| Compound | Band gap (eV) |
|---|---|
| ZrSiS | 0 |
| Zn₂SiO₄ | 5.4 |
| Sc₅Si₃ | 0 |
| Ba0.35Sr0.65Si2 | 1.15 |
| CaAl₂Si₂ | 0 |
| CeAu₂Si₂ | 0 |